The band gap in C30H38N2O2S2 amounts to about 2.52 eV.

The band gap in BaO amounts to about 4.0 eV.